- MgO (Fm-3m, 298 K): Logarithmic pressure derivative of the thermal conductivity, d ln(kappa)/dP, near 298 K, from measurements up to 1.2 GPa; positive means the conductivity rises with pressure: value (lab-measured) 5 %/GPa
- MgB2 (P6/mmm, polycrystal, 295 K): Relative change of the room-temperature electrical resistivity of polycrystalline MgB2 per GPa of hydrostatic pressure, d ln(rho)/dP, approximate, up to about 1.5 GPa (negative: resistivity falls under compression): value (lab-measured) -3 %/GPa